Cs₂TeBr₄I₂
Band gap: 1.73 eV

SnSe0.9Te0.1
Band gap: 0.76 eV

ZnTe
Band gap: 2.26 eV

BaTeO₃ (P21/m)
Band gap: 3.7 eV

TlInTe₂
Band gap: 0.86 eV

Te
Band gap: 0.33 eV